formula	value (experimental) [% Au]
Pd (Fm-3m): Gold content at which the thermal expansion coefficient of annealed Pd-Au alloys passes through a minimum as Au replaces Pd (the abstract does not say whether the percentage is by weight or by atoms)	48